Table 6. Gap of some solids
Material	$E_g$ (eV)
SmZnAsO	1.9
K3Ta2AsS11	2.21
RhAs2	1.15
SbAs	0
TiAs	0
MgSiAs2	1.83